Ce2Te3 is a semiconductor. Its band gap is around 1.2 eV.

Zn0.1Cd0.9Te0.1S0.9 possesses a band gap of approximately 2.16 eV.

The band gap is 2.6 eV in Pr2TeO2, against 2.4 eV in MgZn3Te4.